| Crystal | Band gap (eV) |
|---|---|
| Y3Pd | 0 |
| PdSb | 0 |
| PdAuScAl | 0 |
| BaPd(IO3)4 | 1.97 |
| Pd5P2 | 0 |
| Nb2PdSe5 | 0 |